Mo3Os is a metallic conductor, and has no forbidden gap. RhMo is a metal, with no forbidden gap. Mo6Te6I2 has no forbidden gap: it is a metal. The valence and conduction bands of vanadyl molybdate are separated by 1.6 eV.